Consider Cu3AsSe4 (I-42m), which has a band gap of approximately 0.88 eV. GaP0.8As0.2 is a semiconductor. Its band gap is 2.2 eV. In3GaAs4 has a band gap of 0.57 eV. For Cu3AsS3, $E_g$ = 1.0 eV. The conduction band of NaSnAsS4 lies around 2.17 eV above its valence band. Another example is germanium monoarsenide (GeAs), with a band gap of 0.8 eV. For Ga2.25As0.75Se2.25, $E_g$ = 1.7 eV. With a band gap of 1.37 eV, Ba2As1.25Bi0.75Se5 is a semiconductor. The conduction band of Cs3BAs2 lies about 1.8 eV above its valence band. AgAs2La has no band gap: it is a metal.